| Crystal | $E_g$ (eV) |
|---|---|
| BaZnGeSe₄ | 2.46 |
| Ag₃AuSe₂ | 0.9 |